- PbSeO3 (P21/c): unit cell (lab-measured) 15.87 Å³ per atom
- Bi2O2Te (I4/mmm, tetragonal layered): unit cell (lab-measured) a = 3.98 Å, c = 12.7 Å
- BaCu2As2 (I4/mmm): unit cell (lab-measured) a = 4.446 Å, c = 10.07 Å
- GdH5C4SN2O7 (P21/c, 293 K): unit cell (lab-measured) 10.60 Å³ per atom
- Tl2HgSnTe4 (I-42m): unit cell (lab-measured) a = 8.397 Å
- CuSn(OH)6 (Pnnn, powder, orthorhombic double hydroxide perovskite, 300 K): unit cell (lab-measured) a = 7.592 Å, b = 7.591 Å, c = 8.097 Å
- H8PdC6Br2N4Cl4 (C2/c, 295 K): unit cell (lab-measured) 15.63 Å³ per atom
- NdCuSi (P63/mmc, polycrystal, 295 K): unit cell (lab-measured) a = 4.21 Å, c = 7.829 Å
- Cs2Ga6Ge3Te14 (P-3m1, 293 K): unit cell (lab-measured) a = 8.248 Å, c = 14.273 Å, 33.63 Å³ per atom
- TiFe0.9Al0.1 (Pm-3m): unit cell (lab-measured) a = 2.997 Å
- Li3SmBi2 (P-3m1, 200 K): unit cell (lab-measured) c = 7.362 Å
- Hf2S (P63/mmc, powder): unit cell (lab-measured) a = 3.377 Å, c = 11.851 Å
- La3Sn7 (Cmmm, 293 K): unit cell (lab-measured) a = 4.592 Å, b = 26.19 Å, c = 4.681 Å, 28.15 Å³ per atom
- GdP (Fm-3m): unit cell (lab-measured) a = 5.71 Å
- MnAgO4 (P21/c): unit cell (lab-measured) 13.93 Å³ per atom
- LaGa2Ir3 (P6/mmm, 301 K): unit cell (lab-measured) a = 5.588 Å, c = 3.906 Å
- LaGe (Pnma): unit cell (lab-measured) a = 8.488 Å, b = 4.128 Å, c = 6.122 Å
- HoCuW2O8 (P2/c): unit cell (lab-measured) 12.17 Å³ per atom
- RuSe2 (Pa-3, powder, 298.15 K): unit cell (lab-measured) a = 5.934 Å
- Nb2SnC (P63/mmc, powder): unit cell (lab-measured) a = 3.227 Å, c = 13.874 Å
- KMgH10Ru2C4O22 (P21, 293 K): unit cell (lab-measured) 12.21 Å³ per atom
- ZrC (Fm-3m, polycrystal): unit cell (lab-measured) a = 4.698 Å
- NbTiV (Im-3m): unit cell (lab-measured) a = 3.206 Å
- MoF3 (R-3c): unit cell (lab-measured) a = 5.208 Å, c = 14.407 Å, 14.10 Å³ per atom
- Rb3Ta2AgSe12 (P21/c): unit cell (lab-measured) 29.30 Å³ per atom
- Co2TeO3F2 (Pnma, 293 K): unit cell (lab-measured) a = 7.381 Å, b = 10.194 Å, c = 5.301 Å, 12.46 Å³ per atom
- FeF3 (R-3c, powder, 295 K): unit cell (lab-measured) a = 5.203 Å
- C4H9O6N3 (P1, 293 K): unit cell (lab-measured) 9.49 Å³ per atom
- CaTe2O5 (P21/c, 293 K): unit cell (lab-measured) 16.87 Å³ per atom
- Pb3Bi2S6 (C2/m): unit cell (lab-measured) a = 13.511 Å, b = 4.085 Å, c = 20.649 Å
- ScFe4P2 (P42/mnm): unit cell (lab-measured) c = 3.622 Å
- H10C2SO3 (P21/c, 175 K): unit cell (lab-measured) 9.62 Å³ per atom